Reported measurements

InAs (F-43m) | measured | Knoop hardness 3.8 GPa